composition & method & value [cm-1/%] \\
\hline
P (Cmce, few layer, black phosphorus (orthorhombic, puckered layers)): uniaxial strain coefficient (not pressure), Ag1, armchair compressive, magnitude of blue-shift & experiment & 1.78 \\
P (Cmce, few layer, 5.5 nm, orthorhombic black phosphorus (A17), 300 K): uniaxial strain coefficient (not pressure) of first Ag mode, tensile strain 15 deg from armchair & experiment & -1.3 \\
P (Cmce, few layer, black phosphorus (orthorhombic, puckered layers)): uniaxial strain coefficient (not pressure), Ag2, zigzag tensile, magnitude & experiment & 2.73 \\
P (Cmce, few layer, orthorhombic black phosphorus): strain coefficient (not pressure) of B2g Raman mode, uniaxial tensile strain along armchair & experiment & 2.39 \\
Te (P3121, film, trigonal, helical chains): E2 (upper E mode) blue-shift per % uniaxial compressive strain along c (strain, not pressure, coefficient; magnitude) & experiment & 0.9 \\
Te (P3121, film, trigonal, helical chains): A1 blue-shift per % uniaxial compressive strain along c (strain, not pressure, coefficient; magnitude) & experiment & 1.1 \\
C (P63/mmc, monolayer, graphene monolayer): G- mode shift rate per % uniaxial tensile strain (not pressure) & experiment & -31.4 \\
C (P63/mmc, monolayer, monolayer graphene): uniaxial strain coefficient (not pressure) of G-, compression near zero strain, per % of compressive strain magnitude & experiment & 33.1 \\